| Material | Forbidden gap (eV) |
|---|---|
| LaOCuSe | 2.8 |
| LaYbS3 | 1.6 |
| LaOBiS2 | 1.0 |
| lanthanum(III) bromide (LaBr3) | 5.3 |
| LaPdBi | 0.05 |
| LaPd2Sb2 | 0 |
| lanthanum iodide | 3.3 |
| lithium platinate (Li2PtO3) | 2.3 |
| lithium orthophosphate (Li3PO4) | 8.0 |
| Li2In2SiSe6 | 2.54 |